Measured properties

composition	value (experimental) [GPa]
TlBiS2 (R-3m, 295 K): Approximate hydrostatic pressure of the lower of two anomalies in the Eg Raman linewidth of rhombohedral TlBiS2 on compression at room temperature, with no change of structure (the upper one is near 1.8 GPa)	0.5
BeS (F-43m, powder, 295 K): Pressure at which zinc-blende BeS begins to transform to the NiAs type on loading at room temperature (an upper bound on the equilibrium transition pressure)	59
CeRuPO (P4/nmm): Approximate hydrostatic pressure above which the ground state changes from ferromagnetic to a phase assigned as antiferromagnetic	0.7
Sn (I41/amd): Pressure above which β-Sn transforms at room temperature to body-centred γ-Sn, which is at first a tetragonally distorted form of bcc (bct) and becomes cubic only at higher pressure	10.8
Cs2AgBiBr6 (Fm-3m, powder, cubic double perovskite (elpasolite)): loss of average cubic Fm-3m symmetry, from splitting of the cubic (400) peak at 2.4 GPa; still cubic at 2.1 GPa	2.4
InTe (I4/mcm): Approximate pressure of the first-order transition of InTe to the CsCl-type (B2, Pm-3m) phase on compression. The ambient tetragonal I4/mcm phase first turns NaCl-type (B1) near 5 GPa, so this is the B1 to B2 step, not a direct transition from I4/mcm	15
LaCrSb3 (Pbcm, orthorhombic Pbcm): full suppression of ferromagnetism (FM to PM), no structural transition	26.5
FeSe (Cmme, polycrystal): Approximate hydrostatic pressure above which static antiferromagnetic order appears at low temperature (there is none at ambient pressure)	0.8
Cu (Fm-3m, polycrystal): Shock pressure above which fcc copper transforms to bcc on the Hugoniot, in the shock-heated solid (not a room-temperature transition pressure)	180
VSe2 (P-3m1, powder, 1T (CdI2-type) to monoclinic C2/m-I (NbTe2-type 1T'), 300 K): 1T to C2/m-I at room temperature	15
ZnTe (F-43m, zincblende to cinnabar): zincblende to cinnabar	9.5
CO2 (Pa-3, 300 K): Adiabatic bulk modulus of CO2-I under a pressure of 5.90 GPa at 300 K (the value itself, up from 15.15 GPa at a pressure of 1.74 GPa)	36.29
SiC (R3m, 15-layer polytype): Zero-pressure bulk modulus K0 = -V dP/dV of 15R-SiC, from an equation-of-state fit to the cell volume under pressure up to 35 GPa (positive: the volume shrinks as pressure rises; fitted together with K0' = 4.3)	224
ZnSe (P63mc): Elastic constant c11, in cubic axes, of ZnSe in the zinc-blende form instead of wurtzite (the zinc-blende value itself, not a difference)	85.9
LaMnO3 (Pnma, orthorhombic perovskite, 300 K): pressure-induced insulator to bad metal transition	32
Ta (Im-3m, 300 K): Zero-pressure isothermal bulk modulus K0 = -V dP/dV of bcc Ta, from a Vinet fit to its volume against hydrostatic pressure over 0-101 GPa at 300 K (V0 fixed at 18.033 A^3/atom, K0' = 3.07 fitted with it, 1986 ruby scale)	198